| Material | Band gap (eV) |
|---|---|
| Na2KSb | 1.0 |
| K0.8Fe1.6Se2 | 0.5 |
| K2Cu2Sn2Se6 | 1.04 |
| potassium fluoride (KF) | 10.8 |
| potassium | 0 |
| potassium lead chloride (KPb2Cl5) | 4.79 |
| K2Cd3Te4 | 2.26 |
| K3Li2Nb5O15 | 3.2 |
| KFe2As2 | 0 |
| KSbP2S6 | 2.9 |